SrMnGe2O6
Forbidden gap: 3.39 eV

Mn2As4H32S16N8
Forbidden gap: 2.31 eV